Measured properties

compound & method & unit cell \\
\hline
CuC2N4H3S (P21/c, 293 K) & experiment & 10.87 Å³ per atom \\
C4H3ClN (Pca21, 293 K) & experiment & a = 13.934 Å, b = 5.64 Å, c = 10.359 Å, 11.31 Å³ per atom \\
BaIrO3 (Pm-3m) & experiment & a = 4.101 Å, 13.79 Å³ per atom \\
GdNiB5O10 (P21/c) & experiment & 8.91 Å³ per atom \\
K4NiN6O12 (R-3) & experiment & a = 7.63 Å, c = 22.42 Å, 16.38 Å³ per atom \\
CeGa0.87Si1.13 (I41/amd, 120 K) & experiment & a = 4.243 Å \\
Li3HS (Pm-3m, powder, cubic antiperovskite, 300 K) & experiment & a = 3.852 Å \\
CoSi2 (Fm-3m) & experiment & a = 5.365 Å, 12.87 Å³ per atom \\
YBa2Cu4O8 (Cmmm, powder) & experiment & b = 27.21 Å \\
S3N2O14 (Cc) & experiment & 13.88 Å³ per atom \\
MoP2NCl12 (P21/c) & experiment & 26.33 Å³ per atom \\
CsAlMo2O8 (P-3m1) & experiment & a = 5.551 Å, c = 8.037 Å, 17.87 Å³ per atom \\
ScGaPd2 (Fm-3m) & experiment & a = 6.346 Å, 15.97 Å³ per atom \\
V2AlC (P63/mmc, powder) & experiment & a = 2.918 Å \\
SrSi1.9898Ga0.0102 (P4132, 295 K) & experiment & a = 6.536 Å \\
C3H7ON4 (C2/c, 294 K) & experiment & 9.36 Å³ per atom \\
NaAg3S2 (Fd-3m) & experiment & a = 12.358 Å, 19.66 Å³ per atom \\
PH18C6SI2N3 (Cmc21, 203 K) & experiment & a = 10.878 Å, b = 9.085 Å, c = 14.213 Å, 11.33 Å³ per atom \\
Cs2SiSe4 (C2/m, 298 K) & experiment & a = 15.148 Å, b = 7.599 Å, c = 10.057 Å \\
Ba3Sr(MoO4)4 (I41/a) & experiment & a = 5.549 Å, c = 12.668 Å \\
LiCu3TiSe4 (P-43m, 293 K) & experiment & a = 5.712 Å \\
KPH2SO3 (Cm, 293 K) & experiment & 14.40 Å³ per atom \\
RbNi2Se2 (I4/mmm, 150 K) & experiment & a = 3.927 Å, c = 13.865 Å \\
Rb2KCoF6 (Fm-3m, powder) & experiment & a = 8.8 Å \\